LISe (LiInSe₂)
Bandgap: 2.86 eV

In₄S₅
Bandgap: 0.9 eV

Zn₂In₂S₅
Bandgap: 2.62 eV

Al0.08In1.92Se3
Bandgap: 1.8 eV

Tl₂In₂SeS₃
Bandgap: 2.19 eV

In0.821Ga0.179As
Bandgap: 0.54 eV